Experimental results

By experiment, one obtains for GaN (F-43m) a band gap of 3.3 eV.
Measurements on BiOCl (P4/nmm, powder, layered tetragonal, diffuse reflectance) yield a band gap of 3.3 eV.
Measurements on C18H12 (P-1, lower end of the quoted range of measured gaps) yield a band gap of 2.9 eV.
By experiment, one obtains for Gd2O2S (P-3m1, nanostructure, 1.6 nm, (001) face, UV-visible diffuse reflectance) a band gap of 4.7 eV.
By experiment, one obtains for Al0.16Ga0.84As (P63mc, photoluminescence peak, 2 K) a band gap of 1.6 eV.
Measurements on InCuS2 (I-42d, film, optical band gap) yield a band gap of 1.5 eV.
By experiment, one obtains for Sn0.99Fe0.01O2 (P42/mnm, room-temperature diffuse reflectance) a band gap of 3.6 eV.
Measurements on FeAgS2 (I-42d, nanostructure, optical measurements on nanowire ensembles) yield a band gap of 0.9 eV.
Measurements on NaCd4P3 (R-3m, nanostructure, diffuse reflectance) yield a band gap of 1.0 eV.
Measurements on Zn0.51Mn0.49Ga2Se4 (I-42m, temperature-dependent optical absorption, 0 K) yield a band gap of 2.4 eV.
By experiment, one obtains for BaSe3 (P-421m, powder, optical absorption edge) a band gap of 1.6 eV.
Measurements on AgI (F-43m) yield a band gap of 2.9 eV.
By experiment, one obtains for AgGaS2 (I-42d, optical absorption edge) a band gap of 2.6 eV.
Measurements on Ca6Sb0.94Bi1.06N2 (Pm-3m, UV/Vis reflectance) yield a band gap of 1.1 eV.
Measurements on CuAgZnSnS4 (I-4, film, reflectance) yield a band gap of 1.6 eV.
By experiment, one obtains for RbI (Fm-3m, rocksalt) a band gap of 6.1 eV.
Measurements on AgHgPS4 (Pc, optical band gap) yield a band gap of 2.6 eV.
Measurements on CdSe (F-43m, film, 300 K) yield a band gap of 1.7 eV.
Measurements on AuIn5Te8 (P-42c, UV-vis absorption) yield a band gap of 0.8 eV.
Measurements on Sr2GaO3CuS (P4/nmm, powder, diffuse reflectance) yield a band gap of 2.4 eV.
By experiment, one obtains for Zn3P2 (P42/nmc, 300 K) a band gap of 1.5 eV.
By experiment, one obtains for SnO2 (P42/mnm, film, Tauc plot) a band gap of 3.7 eV.
Measurements on GaAs0.93Sb0.07 (F-43m, film, 51.2 nm, room-temperature photoluminescence, 300 K) yield a band gap of 1.3 eV.
Measurements on SnSe (Pnma, orthorhombic (GeS-type, Pnma), x-polarised optical absorption, 20 K) yield a band gap of 1.0 eV.
By experiment, one obtains for HfS2 (P-3m1, CdI2-type layered hexagonal, optical absorption, 300 K) a band gap of 2.0 eV.
By experiment, one obtains for CsSn0.66Ge0.34Br3 (Pm-3m, diffuse reflectance) a band gap of 1.9 eV.
Measurements on AgGaSe2 (Pna21, nanostructure, UV-vis absorption edge extrapolation) yield a band gap of 1.8 eV.
Measurements on Cu1.97Zn0.98Ge0.09Si0.93Se4 (Pmn21, diffuse reflectance, 295 K) yield a band gap of 2.0 eV.
Measurements on ZnO0.985F0.015 (P63mc, film, UV-vis transmittance) yield a band gap of 3.3 eV.
Measurements on Cu2ZnSnSe4 (I-4, film, kesterite, photoluminescence excitation, 4.2 K) yield a band gap of 1.0 eV.
By experiment, one obtains for K7TaAs4 (Pmn21) a band gap of 1.8 eV.
Measurements on In2S3 (I41/amd, film, beta, tetragonal defect spinel) yield a band gap of 2.0 eV.